The band gap is 1.6 eV for Pb4SeBr6, 2.47 eV for Cs3Bi1.2Sb0.8Br9, 0.1 eV for BiBr0.5I0.5 and 7.5 eV for NaBr.